Experimental results

## MoH6C2S2NO (P21/c, 293 K)
Measured results
unit cell: 12.3 Å³ per atom

## FeH12N3F6 (P212121)
Measured results
unit cell: a = 9.11 Å, b = 9.11 Å, c = 9.11 Å, 8.6 Å³ per atom

## Na4UC3O11 (P-3c1)
Measured results
unit cell: a = 9.34 Å, c = 12.82 Å, 12.8 Å³ per atom

## CsAgUS3 (Cmcm, 153 K)
Measured results
unit cell: c = 10.51 Å

## Nb3Al (Pm-3n)
Measured results
unit cell: a = 5.19 Å

## HfOs2 (P63/mmc, polycrystal)
Measured results
unit cell: a = 5.19 Å, c = 8.49 Å

## Li2Ti2P3O12 (Pbcn, 290 K)
Measured results
unit cell: a = 12.03 Å, b = 8.58 Å, c = 8.68 Å, 11.8 Å³ per atom

## LaCuSn (P63/mmc, powder)
Measured results
unit cell: a = 4.58 Å, c = 8.17 Å